The band gap is 0 eV for CeRh, 1.4 eV for RhSeCl, 0 eV for URhGe and 1.3 eV for BiRhO3.